Consider Hg₄BiS₂Cl₅, which has a band gap of around 2.52 eV. Mercuric bromoiodide (HgIBr) is a semiconductor whose band gap is 2.7 eV. Hafnium disulfide (HfS₂) has a 1.96 eV band gap. The band gap of HfSiS is 0 eV, as it is metallic. The valence and conduction bands of hafnium nitride chloride are separated by 3.5 eV. Lanthanum hafnium oxynitride (LaHfO₂N) is characterized by a band gap of 3.35 eV.